YOs3B2 is a metal (E_g = 0 eV). W3Os has a bandgap of 0 eV. It is a metal. Consider Ca2NiOsO6, which has a bandgap of 0.33 eV. OsNb3 is metallic, so its bandgap is 0 eV. OsMo is a metal, with no bandgap. SrOs4As12 is a metallic conductor, and has no bandgap.